The band-gap energy is 3.0 eV for copper(I) iodide (CuI), 2.2 eV for Cu₃NaSn₂O₆, 0 eV for CuY, 2.49 eV for K₃Cu₃Th₂S₇, 0.78 eV for copper germanium selenide, 2.36 eV for Cu0.65Ga0.615Ge0.375S2, 0.9 eV for Cu₂HgSnS₄, 0 eV for YbCuGe, 2.1 eV for red copper oxide (Cu₂O) and 0 eV for Mg₂Cu.